Reported measurements

- EuNiGe3 (I4mm, at 4.2 K, by Mössbauer spectroscopy, for Eu): hyperfine field (experimental) 31 T
- FeBiO3 (R3c, at 9 K, by Mössbauer spectroscopy, for Fe): hyperfine field (experimental) 55 T
- EuCo2P2 (I4/mmm, at 1.6 K, by zero-field NMR, on a single crystal, for Eu): hyperfine field (experimental) 26 T